Nb5SiB2 is a metallic conductor, and has no bandgap.

NbS2Cl2 is known to have a bandgap of about 1.89 eV.

NaBi3O4Cl2 has a bandgap of about 3.04 eV.

What is the bandgap of Ba3NaN? It has none, as it is a metal.

Na2Ta4O11 is a wide-gap material. Its bandgap is approximately 4.3 eV.

NaTePO5 exhibits a bandgap of 3.83 eV.